| Material | Band gap (eV) |
|---|---|
| TmCrO3 | 3.29 |
| DyMn2O5 | 1.78 |